The band gap is 2.04 eV for K₂TiCu₂S₄, 4.77 eV for K₂Cd(SeO₃)₂, 11.61 eV for krypton (Kr), 0 eV for La₃Ir₄Sn₁₃, 2.7 eV for calcium lanthanum sulfide (CaLa₂S₄), 2.35 eV for LaS0.513Se0.487F, 4.6 eV for LaMg0.6667Ta0.3333O3, 0 eV for La₂Sb, 1.87 eV for lanthanum(III) hydride and 2.6 eV for CdLa₂S₄.